Table 5. Band gap of some solids
Material	$E_g$ (eV)
Fe10Ti10O35	2.5
TiCo	0
La4Ti3O12	3.9
Cs2TiAg2S4	2.44
iron orthotitanate	2.12
TiIrSb	2.4
Rb3Ti3P5O20	3.54
BaTi(PO4)2	3.8
Ti2Nb	0
titanium (Ti)	0